What is the energy gap of BaPtSi3? It has none, as it is a metal. Li2PtO3 has an energy gap of 2.3 eV. PrPt2B2C is a metallic conductor, and has no energy gap. For LaPt4Ge12, the energy gap is zero.